For B₂S₃, E_g = 3.7 eV.

B₂O₃'s band gap is about 9.0 eV.

Ni₂B has a band gap of 0 eV. It is a metal.

SnB₂O₃F₂'s band gap is about 5.1 eV.

SrB₄O₇ has a band gap of 10.33 eV.

B₂Ru₃Th is a metal (E_g = 0 eV).